The band gap of Y3Ga5O12 is around 6.6 eV.

E_g(Cs2Ga2S5) = 2.91 eV.

Ga1.04In0.96P2 possesses a band gap of 1.9 eV.

GaSb has a 0.7 eV band gap.

Ga0.6In1.4Se3 has a band gap of approximately 2.09 eV.

GaP is characterized by a band gap of approximately 2.26 eV.

GaP0.5As0.5 is a semiconductor whose band gap is about 2.03 eV.

The band gap is 2.41 eV in Cu0.59Ga0.575Ge0.42S2, against 0.35 eV in BaGa2Sb2.

AuGa2 is a metal, with no band gap.